Forbidden gap
- Sr2GaSbO6: 3.83 eV
- V5O9: 0.2 eV